For UPt4Ge12, the bandgap is zero.

What is the bandgap of YPtIn? It has none, as it is a metal.

Platinum(IV) sulfide is characterized by a bandgap of 0.95 eV.

CePt is a metallic conductor, and has no bandgap.

CePtIn is a metal ($E_g$ = 0 eV).

LaPt is a metal, with no bandgap.

AlPt has a bandgap of 0 eV. It is a metal.

Pt5Th is a metal, with no bandgap.

Platinum diantimonide (PtSb2) has a 0.1 eV bandgap.

LaPt2Si2 has a bandgap of 0 eV. It is a metal.